LaPt2Ge2 has no band gap: it is a metal.

What is the band gap of IrLaSi2? It has none, as it is a metal.

LaH2 has a band gap of 0 eV. It is a metal.

La(FeP)2 is a metal, with no band gap.

For LaRu4As12, the band gap is zero.

For LaIn3, the band gap is zero.